Some typical values of the forbidden gap are 1.5 eV for yttrium(III) nitride, 6.2 eV for Al₂₃O₂₇N₅, 2.91 eV for C₂₀H₆F₁₂N₂S₂, 2.45 eV for C₄H₄N₆O₅, 1.15 eV for Sr₃SbN, 2.8 eV for trimagnesium dinitride (Mg₃N₂), 2.3 eV for C₂₂H₁₈NPCuI, 2.2 eV for CsTaN₂, 1.5 eV for Ca6As1.01Sb0.99N2 and 1.6 eV for Zr₃N₄ (I-43d).